It takes 0.5 eV to lift an electron across the bandgap of Ga0.75In0.25Sb.

$E_g$(GeV₄S₈ (F-43m)) = 0.3 eV.

AgYSiS₄ has a bandgap of about 3.18 eV.

$E_g$(Ca₂Sb₂O₂S₃) = 2.36 eV.

SrY₂S₄ exhibits a bandgap of about 3.1 eV.

CdGaInS₄'s bandgap is approximately 2.58 eV.